| Crystal | $E_g$ (eV) |
|---|---|
| BiOBr0.125I0.875 | 1.75 |
| Ta0.5Hf0.5N0.5O1.5 | 2.27 |
| Ag₅IO₆ | 1.4 |
| Bi₂CrO₆ | 2.05 |
| Bi1.5Sb0.5YO4Cl | 2.1 |
| Fe₂TiO₄ | 2.12 |